For Pb₂Se₂O₇, the band gap is 3.49 eV.

Ba₂CoO₂Ag₂Se₂ is a semiconductor whose band gap is about 1.49 eV.

Al₂Se₃ has a wider band gap (3.1 eV) than GeSe (1.16 eV).